Gap
- molybdenum (Mo): 0 eV
- PrMo6S8: 0 eV